Forbidden gap
- BaAlBO3F2: 7.52 eV
- C16H22Cl6F2N2Sn: 4.24 eV
- YOF: 7.2 eV
- ThNF: 3.0 eV
- LaS0.254Se0.746F: 2.28 eV
- AgF2: 2.2 eV
- Ba5(BO3)3F: 5.3 eV
- RbBe2BO3F2: 8.18 eV
- C20H6F12N2S2: 2.91 eV
- Cd2NF: 2.48 eV